Measured properties

- HfS2 (P-3m1, powder): Approximate rate at which the indirect (Tauc) band gap of 1T-HfS2 narrows with pressure, -dEg/dP, from 0 to 8.6 GPa (positive = gap decreases; the gap is 1.97 eV at ambient pressure): value (experimental) 0.06 eV/GPa